The gap is 1.35 eV for Hf2Se3S, 1.3 eV for FePSe3, 2.53 eV for LaS0.813Se0.187F, 2.61 eV for Zn0.92Cd0.08Se, 1.69 eV for Ce4Se3O4 and 0.7 eV for CrSbSe3.